{"formula": "SrTiO3 (Pm-3m, spectroscopic ellipsometry at room temperature)", "source": "experimental", "smallest direct gap [eV]": 3.9}
{"formula": "SrO (Fm-3m, at X, at an unstated temperature, by optical measurements, on a single crystal)", "source": "experimental", "smallest direct gap [eV]": 5.8}
{"formula": "WS2 (P63/mmc, spectroscopic ellipsometry)", "source": "experimental", "smallest direct gap [eV]": 2.0}
{"formula": "LiNbRu0.00022O3 (R3c, optical absorption, 295 K)", "source": "experimental", "smallest direct gap [eV]": 3.8}